The band gap of Mg3Sb1.2Bi0.8 is about 0.24 eV. RuSb is a metal, with no band gap. Zinc monoantimonide (ZnSb)'s band gap is approximately 0.56 eV. It takes 5.0 eV to lift an electron across the band gap of NaSb3F10. Consider Cs4MnSb2Cl12, which has a band gap of about 2.98 eV. Platinum diantimonide (PtSb2) is a narrow-gap material with a band gap of around 0.1 eV. RuSb2Te is a semiconductor with a band gap of 1.2 eV. Consider Si2Sb2Te5, which has a band gap of approximately 0.62 eV. Eu(CdSb)2 ($E_g$ = 0.52 eV) is a semiconductor. What is the band gap of Pb7Sb8S19? It is approximately 1.4 eV.